For CeNi9Si4, the band gap is zero.

For CaSi2, the band gap is zero.

For SiHO0.14, the band gap is approximately 2.47 eV.

Ir4Lu5Si10 has a band gap of 0 eV. It is a metal.

Na8Si46 has a band gap of 0 eV. It is a metal.

Ru2Si3 (orthorhombic) exhibits a band gap of around 1.08 eV.